Mn₃As₂H₂₆S₈N₁₀
Band gap: 2.46 eV

CsBa₂GeS₄Cl
Band gap: 3.33 eV

SnC₂(SN)₂
Band gap: 3.37 eV

EuS
Band gap: 1.65 eV

ScMo₆S₈
Band gap: 0 eV

Pb₂As₂S₅
Band gap: 1.64 eV

Ag₂SO₃
Band gap: 3.31 eV

C₁₈H₁₄N₂O₂S₂
Band gap: 2.46 eV

TlS
Band gap: 0.9 eV

NaSn0.5Mn0.5S2
Band gap: 0.7 eV